## KI (Fm-3m)
Measured results
Eu2+ absorption energy: 3.07 eV